The bandgap in Pu2TeO2 amounts to approximately 0.65 eV. SmPt2Si2 is a metallic conductor, and has no bandgap. The bandgap of Pt3In2 is 0 eV, as it is metallic. For PtGe2, the bandgap is zero. UPt2Si2 has a bandgap of 0 eV. It is a metal. For Pb4Pt, the bandgap is zero. For UPt2, the bandgap is zero. For PtSn, the bandgap is zero. Tl2Pt3 is a metal (E_g = 0 eV). The bandgap of Bi2Pt is 0 eV, as it is metallic.